Nd2O3 is characterized by a band gap of 4.6 eV.

La2Mn2Se2O3 is a semiconductor with a band gap of approximately 1.38 eV.

BaNb2O6 has a 3.77 eV band gap.

V6O13 has a band gap of around 0.12 eV.